Li2CO3 has a 7.5 eV bandgap.

Li is a metal, with no bandgap.